What is the band gap of DyNi2B2C? It has none, as it is a metal. NiGa2S4 exhibits a band gap of approximately 1.5 eV. CeNi9Si4 is a metal, with no band gap. For NiAl2O4, $E_g$ = 3.34 eV. What is the band gap of NiSi? It has none, as it is a metal. LuNiAl has a band gap of 0 eV. It is a metal. BiNi is a metal ($E_g$ = 0 eV). NiSbS has no band gap: it is a metal. Ni3TeO6 is characterized by a band gap of around 2.6 eV. Ne is characterized by a band gap of about 21.58 eV.